Sr₂GeSe₄ has a 2.0 eV band gap.

Ge₅Ir₃Y₂ has no band gap: it is a metal.

Take the band gap of AgGaGe₂Se₆ to be about 2.15 eV.

Consider Cu₂BaGeSe₄, which has a band gap of about 1.88 eV.

YCr₆Ge₆ is a metallic conductor, and has no band gap.

Another example is Li₂HgGeSe₄, with a band gap of about 2.27 eV.

For RbBiGeS₄, Eg = 2.23 eV.

Consider Eu₂MnGe₂S₆O, which has a band gap of about 2.34 eV.

Eg(MnCu₂GeSe₄) = 1.48 eV.

With a band gap of about 1.6 eV, Tl₄GeSe₄ is a semiconductor.